## MnO3Sc (P63cm, in a 120° pattern, by neutron diffraction, on a polycrystal, at low temperature)
Experimental results
magnetic order: antiferromagnetic

## MnAl (P4/mmm)
Experimental results
magnetic order: ferromagnetic

## EuMg2Sb2 (P-3m1, trigonal CaAl2Si2-type, 6.6 K)
Experimental results
magnetic order: antiferromagnetic

## YV6Sn6 (P6/mmm, down to 2 K, by magnetisation measurements, on a single crystal)
Experimental results
magnetic order: none

## CaCo2P2 (I4/mmm, powder, ThCr2Si2-type collapsed tetragonal)
Experimental results
magnetic order: antiferromagnetic

## KMnF3 (Pnma, in a G-type pattern)
Experimental results
magnetic order: antiferromagnetic

## Pu2O3 (P-3m1, at low temperature)
Experimental results
magnetic order: antiferromagnetic

## EuO (Fm-3m, by inelastic neutron scattering, at low temperature)
Experimental results
magnetic order: ferromagnetic